Band gap
- UPdSn: 0 eV
- V3Pd: 0 eV
- palladium monotelluride (PdTe): 0 eV
- PdRhO2: 0 eV
- BaPd(SeO3)2: 2.15 eV
- dipalladium silicide: 0 eV
- potassium tetrabromopalladate (K2PdBr4): 1.82 eV
- BiPd2: 0 eV
- La3Pd4Ge4: 0 eV
- Pd1.5Te2: 0 eV